Pd₁₇Se₁₅ is a metal ($E_g$ = 0 eV). YbMo₆Se₈ has a band gap of 0 eV. It is a metal. AgInSe₂ is a semiconductor with a band gap of 1.23 eV. Tl₄GeSe₄ is known to have a band gap of around 1.6 eV. BaGa₂SiSe₆ is a semiconductor whose band gap is about 2.88 eV. How wide is the band gap in CsHgYSe₃? It's 2.54 eV.